| Compound | Band gap (eV) |
|---|---|
| Cs2CdGe3Se8 | 2.49 |
| Sn4Se3S | 0.94 |